For AgH3C4IN, the band gap is 2.92 eV. Li0.5Zn0.5Ge1.5Ga0.5N3 is a wide-gap material whose band gap is about 3.27 eV. MnGeN2 has a 2.5 eV band gap. LaZrO2N is characterized by a band gap of 2.8 eV.